Table 2. Band gap of some solids
Material	E_g (eV)
NaSn0.5Fe0.5S2	1.5
NaAl(MoO₄)₂	4.5
NaAlSi	0
Na₄SnSe₄	2.17